Table 3. Band gap of some solids
Material	$E_g$ (eV)
Bi4B2O9	3.02
BaZr0.9999Bi0.0001O3	4.9